Values from experiment

compound & method & value [wt.% V] \\
\hline
Al5Mo (P6322): Approximate solubility limit of vanadium in Al5Mo, as the V share of the phase's weight, averaged over measured Al-Mo-V isothermal sections (the lowest at 630 degC) & experiment & 3 \\